What is the bandgap of VBe₁₂? It has none, as it is a metal. The valence and conduction bands of BeO are separated by 10.6 eV. BaCuSeF possesses a bandgap of approximately 3.0 eV. BaCo₂As₂ is a metal, with no bandgap.